Reported measurements

compound	band gap (lab-measured) [eV]
CsAgCl2 (Cmcm, powder, UV-vis absorption)	4.17
EuErCuS3 (Pnma, powder, diffuse reflectance)	1.93
Zn0.46Mn2.54O4 (I41/amd, nanostructure, diffuse reflectance)	2.56
Sr0.97La0.03TiO3 (Pm-3m, diffuse reflectance)	3.12
GaAs (F-43m, surface-barrier photoresponse)	1.37
ZrSnS3 (Pnma, powder, optical measurement)	1.21
ZnS (P63mc, film, optical transmission, 300 K)	3.75
Ta2NiS5 (Cmcm, electronic Raman scattering, 15 K)	0.3
TlPb2Br0.5I4.5 (I4/mcm, optical absorption edge, 295 K)	2.39
GaN0.982Sb0.018 (P63mc, film, diffuse reflectance)	2.1
HfTe5 (Cmcm, ARPES, 185 K)	0.03
Ga1.9336Sn0.0664O3 (C2/m, film, transmittance and reflectance)	4.79
CuNbO3 (C2/m, powder, diffuse reflectance)	1.89
CsCuBr3 (C2221, powder, orthorhombic, face-sharing octahedral dimers, diffuse reflectance UV-Vis, 300 K)	1.8
SrCdGeS4 (Ama2, powder)	2.6
Ga0.995Si0.005Se (P63mc, nanostructure, 8 layers, deep-level optical spectroscopy and steady-state photocapacitance, 20 K)	2.16
KTi2BiO6 (P4mm, optical)	3.25
CeZn3P3 (P63/mmc, powder, hexagonal ScAl3C3-type, UV-Vis diffuse reflectance)	0.37
Zn0.25Mn0.75Ga2Se4 (I-4, temperature-dependent optical absorption, 0 K)	2.52
LiZnN (F-43m, photoacoustic spectroscopy)	1.98
TiO2 (I41/amd, powder, anatase, UV-vis diffuse reflectance)	3.3
KYS2 (R-3m, band edge in photoluminescence excitation)	4.01
SnI2 (P-3m1, monolayer, layered 2H-PbI2 type (1T) monolayer, scanning tunnelling spectroscopy)	2.9
HoVO4 (I41/amd, optical absorption)	3.79
CaTiO3 (Pnma, nanostructure, orthorhombic perovskite, UV-visible diffuse reflectance spectroscopy)	3.45
BaCu2SnS1.8Se2.2 (P3121, film, optical absorption)	1.67
As0.41P0.59 (Cmce, orthorhombic black phosphorus type, diffuse reflectance infrared spectroscopy)	0.19
BP (F-43m, powder, optical spectroscopy)	2.2
LiLaSiS4 (Ama2)	3.71
SiC (P63mc, 4-layer polytype, optical)	3.27
LaSeF (P4/nmm)	2.2
CsSnCl3 (Pm-3m, powder, cubic perovskite, UV-visible diffuse reflectance, 300 K)	2.83